WC has no forbidden gap: it is a metal.

What is the forbidden gap of BaTa2V2O11? It is approximately 2.36 eV.

IrV2 is a metal, with no forbidden gap.

What is the forbidden gap of ErV2BiO8? It is 2.63 eV.

Ti0.9532V0.0468O2 is known to have a forbidden gap of 3.12 eV.

For TbV2BiO8, $E_g$ = 2.62 eV.

VNi2Al is metallic, so its forbidden gap is 0 eV.

Consider LuVO4, which has a forbidden gap of approximately 3.8 eV.

VB2 has no forbidden gap: it is a metal.

The conduction band of Ca2V2O7 lies 2.67 eV above its valence band.